BaV2SeO8 and barium divanadate (Ba2V2O7) have gaps of 2.13 and 3.09 eV, respectively.